| Crystal | E_g (eV) |
|---|---|
| InTlSnS4 | 1.8 |
| Ba3ScInO5Cu2S2 | 2.41 |
| copper manganese tin sulfide (Cu2MnSnS4) | 1.59 |
| copper iron sulfide | 0.53 |
| CuSbPbS1.5Se1.5 | 1.06 |
| CdIn2Se2S2 | 1.95 |
| Zn3(PS4)2 | 3.3 |
| Cs2Hg6S7 | 1.63 |
| bismuth disulfide | 1.1 |
| NaB3P2S10 | 3.42 |